Some typical values of the band gap are 0 eV for AsPd₂, 0 eV for CaPtAs, 1.12 eV for Eu(ZnAs)₂, 1.06 eV for GeAs₂, 1.7 eV for ZnSiAs₂ and 0 eV for Na₂Cr₃As₃.